How wide is the bandgap in EuC4O4? It's approximately 2.64 eV. Ca6SiGeO2 and V2Zn3O8 have bandgaps of 0.84 and 2.96 eV, respectively. Sr5Ta4O15 (Eg = 4.75 eV) is a wide-gap material. BaPd(SeO3)2 is characterized by a bandgap of 2.15 eV. The valence and conduction bands of RbZn2BO3Cl2 are separated by 6.26 eV.